Table 9. Gap of some solids
Material	E_g (eV)
EuErCuSe3	1.79
Cu3V2O8	2.0
NaHfCuS3	1.5
CuTeBr	1.4
Cu1.92Zn0.98Ge0.18Si0.85Se4	1.95
CuInS2	1.53
CuCd2InSe4	1.05
K2Cu2ThS4	2.17
CuTeI	1.4
CuCl	3.4